It takes 4.27 eV to lift an electron across the energy gap of LiIn(IO3)4. The valence and conduction bands of Pb0.9Cd0.1I2 are separated by approximately 2.4 eV. Cesium iodide (CsI) is an insulator. Its energy gap is around 6.2 eV. Caesium iodate exhibits an energy gap of around 4.2 eV. Nb3Se12I possesses an energy gap of approximately 0.2 eV. Another example is antimony triiodide, with an energy gap of 2.3 eV.